Table 1. Energy gap of some solids
Material	$E_g$ (eV)
Ba4SiSb2Se11	1.43
BaTa2V2O11	2.36
barium digermanide	1.0
BYNO	3.8
barium molybdate (BaMoO4)	4.43
Ba3LaNb3O12	4.07
BaSn2S5	2.35
BaSrTa2(NO2)2	1.95
Ba2TeO	2.93
BaHgSnS4	2.77